CsHgYSe₃
Forbidden gap: 2.54 eV

Cs2SnI3.18Br2.82
Forbidden gap: 1.52 eV

Cs2Sn0.5Ti0.5Br6
Forbidden gap: 1.82 eV

caesium iodate (CsIO₃)
Forbidden gap: 4.2 eV

Cs(SbS₂)₂
Forbidden gap: 2.05 eV

CsSnIBr₂
Forbidden gap: 1.65 eV

Cs₂FeAgCl₆
Forbidden gap: 1.55 eV

cesium triiodogermanate (CsGeI₃)
Forbidden gap: 1.6 eV

CsSn0.28Ge0.72Br3
Forbidden gap: 2.3 eV

Cs₂SnI₃Br₃
Forbidden gap: 1.43 eV